AgF is a semiconductor whose energy gap is 2.8 eV.

The conduction band of BaTeH₂(OF₂)₂ lies approximately 5.9 eV above its valence band.

The energy gap of MgF₂ is 12.2 eV.

Take the energy gap of LiYF₄ to be around 10.3 eV.

LaS0.108Se0.892F has a 2.23 eV energy gap.

Take the energy gap of CF0.5 to be around 2.2 eV.